LiGaO2
Bandgap: 5.6 eV

CsLi0.2W1.8O6
Bandgap: 3.5 eV